| Compound | $E_g$ (eV) |
|---|---|
| RbSc(SeO3)2 | 4.9 |
| Gd2SnSe5 | 1.7 |
| EuSe | 1.8 |
| ZrSe3 | 1.1 |